Cu2CdGeS2.4Se1.6 is known to have a bandgap of 1.75 eV. Take the bandgap of Zn0.1Cd0.9Te0.1S0.9 to be about 2.16 eV. The bandgap in Li2CdSnSe4 amounts to around 2.2 eV. Another example is CsCdAuS2, with a bandgap of around 3.06 eV. CdIn2S4 is a semiconductor whose bandgap is 2.28 eV. Hg0.8Cd0.2Te has a 0.17 eV bandgap.